ScCuS₂ is a semiconductor whose energy gap is 2.05 eV. For Sc₅Si₃, the energy gap is zero. The valence and conduction bands of Gd₃Sc₂Ga₃O₁₂ are separated by approximately 6.4 eV. Sr₄Sc₂O₆Ni₂P₂ is a metal (E_g = 0 eV). Another example is Sr₂ScO₃F, with an energy gap of about 5.38 eV. Lu0.5Sc0.5FeO3 is known to have an energy gap of 1.75 eV. For RbSc(SeO₃)₂, E_g = 4.9 eV. Consider gallium antimonide (GaSb), which has an energy gap of about 0.7 eV. The energy gap of cesium antimony chloride is 3.0 eV. It takes 0.45 eV to lift an electron across the energy gap of cadmium monoantimonide.